Values from experiment

## NiCo2(PO4)2 (P21/c, 295 K)
Lab-measured results
unit cell: a = 5.892 Å, b = 4.729 Å, c = 10.254 Å

## Sn2H2SO5F2 (P21/c)
Lab-measured results
unit cell: 13.54 Å³ per atom